For gallium mononitride, E_g = 3.4 eV. AgGaSiSe₄ (E_g = 2.63 eV) is a semiconductor. With a band gap of 2.73 eV, InGaS₃ is a semiconductor. The accepted value for the band gap of PbGa₂S₄ is 2.38 eV.